InP (F-43m, 295 K): Extra lattice thermal resistivity from mixing As onto the P sites of InP at room temperature: the coefficient C in W(x) = (1-x) W(InP) + x W(InAs) + C x(1-x) for InP(1-x)As(x), where positive means the alloy conducts heat worse than the interpolation between the end members. One value fitted to earlier measured conductivities of both In(P,As) and Ga(P,As) alloys | experimental | value 25 cm K/W